Energy gap
- Tl2Au4S3: 1.63 eV
- Au2Pb: 0 eV
- AuTeI: 0.9 eV
- CeAuAl3: 0 eV